Laboratory data

composition	unit cell (lab-measured)
Fe2.69Al0.19O4 (Fd-3m)	a = 8.379 Å
Nb5P7O30 (C2/c, 293 K)	13.62 Å³ per atom
CdH10C4S2N6O (P2/c, 294 K)	11.93 Å³ per atom
Mg0.9Cd0.1CO3 (R-3c)	a = 4.664 Å, c = 15.172 Å
Cu5H4C5Br13N (P-1, 295 K)	21.34 Å³ per atom
H4CN2O (P-421m, 60 K)	a = 5.572 Å, c = 4.686 Å, 9.09 Å³ per atom
Ta0.6W0.4C (Fm-3m)	a = 4.395 Å
Sn0.25Pb0.75Bi4Te7 (P-3m1)	a = 4.415 Å, c = 23.914 Å